Values from experiment

| formula | value [K], measured |
|---|---|
| Al(FeB)2 (Cmmm, powder): Curie temperature of the ferromagnetic component with Mn on 50% of the Fe sites, down from 292.4 K without Mn | 130 |
| MnCu2GeS4 (Pmn21, polycrystal): Néel temperature (antiferromagnetic order) of Cu2MnGeS4, with no Ge replaced by Si (x = 0) | 9 |
| InFeO3 (P63/mmc, powder): Temperature (approximate) of the magnetic transition in pure InFeO3 particles, seen on field-cooled and zero-field-cooled magnetization curves as a ferromagnetic-like anomaly that the authors call first order; the spin arrangement itself is not reported | 170 |
| SrFeO3 (Pm-3m): Néel temperature TN1 of cubic SrFeO3: onset of incommensurate helimagnetic order (modulation along <111>) on cooling from the paramagnet, the highest of three successive magnetic transitions | 134 |
| CeSb (Fm-3m, film): Antiferromagnetic ordering (Néel) temperature of CeSb films grown on sapphire, read from the drop in resistivity; the author finds it unchanged from single crystals (quoted as 16 K). The films were typically 10-60 nm thick, and no thickness is given for this value | 17 |
| Nb5Se4 (I4/m): Superconducting transition temperature (superconducting order, seen in resistivity) of isostructural Nb5Se2S2, that is Nb5Se4 with half of its Se replaced by S, made at high pressure; higher than the 1.85 K of unsubstituted Nb5Se4 made at ambient pressure | 3.4 |
| Mn3GaC (Pm-3m, powder): Temperature of the first-order transition between ferromagnetic order (above) and the antiferromagnetic ground state (below), in which Mn spins alternate in sign between successive (111) planes | 170 |
| MnNi2Sb (Fm-3m, powder): Ferromagnetic Curie temperature of nominal MnNi1.75Sb (one Ni site in eight vacant), up from 352 K for nominal MnNi2Sb made the same way | 388 |
| VO2 (P42/mnm): Approximate temperature of the transition from the V-V dimerised monoclinic (M2) phase to metallic rutile with 18.7% of V replaced by Ti; up from 341 K (M1 to rutile) in pure VO2 | 365 |
| FeBr2 (P-3m1): Exchange constant J2/kB between second-neighbour Fe spins within a layer, from a fit of measured spin waves with three in-layer neighbour shells; effective S = 1, energy per pair -J(SxSx + SySy + SzSz/0.78), so negative favours antiparallel spins | -0.1 |
| In (I4/mmm, polycrystal): superconducting transition temperature of In with 12.997 at.% Sn (pure In: 3.40 K) | 5.835 |
| Ba2MnZn2(AsO)2 (I4/mmm, powder): Approximate temperature below which the Mn spins show two-dimensional short-range magnetic order in neutron diffraction | 40 |